Some typical values of the band-gap energy are 2.23 eV for LaS0.108Se0.892F and 0 eV for LaPt₂Si₂.